Table 2. Band gap of some solids
Material	Eg (eV)
CuAlGeSe4	2.25
Pb0.94Ge0.06Se	0.28
Sr2GeGa2S6O	3.15
AgGaGeS4	2.8
ZrGeTe	0
Si0.068Ge0.916Sn0.016	0.71